| Crystal | Gap (eV) |
|---|---|
| MnCN2 | 3.4 |
| V2AlC | 0 |
| B4C | 2.09 |
| C16H22Br6F2N2Sn | 2.58 |
| C24H56BiI9N4 | 1.58 |
| KHgC4 | 0 |